Table 3. Bandgap of some solids
Material	Eg (eV)
NaSnAsS4	2.17
UCuSn	0
CsSnBrCl2	2.42
Nb2Sn2O7	2.3
Pb0.83Sn0.17Se	0.11
SnI2	2.4
SnP2S6	2.3
Ni2SnU2	0
Nb3Sn	0
CePt2Sn2	0